Bandgap
- Na₂Ga₂SnS₆: 2.29 eV
- Zn0.51Mn0.49Ga2Se4: 2.38 eV
- Ge0.969Ga0.026Mo0.005O2: 4.6 eV
- Al0.2Ga1.8O3: 4.79 eV
- In0.99Ga0.01As: 0.41 eV
- GaMo₃: 0 eV
- Ga0.917In0.083As0.079Sb0.921: 0.62 eV
- Ga₂Sn₂S₅: 2.14 eV
- BaCu₃GaS₄: 2.2 eV
- CuGa0.75In0.25Se2: 1.46 eV